The energy gap of Ba₂GdInSe₅ is 2.24 eV. In2FeS3.6Se0.4 is characterized by an energy gap of 1.33 eV.